The forbidden gap of NH4Be2BO3F2 is approximately 8.12 eV. E_g(KTaN2) = 2.5 eV. How wide is the forbidden gap in zinc nitride fluoride? It's around 2.8 eV. Y2Ta2O5N2's forbidden gap is about 2.2 eV.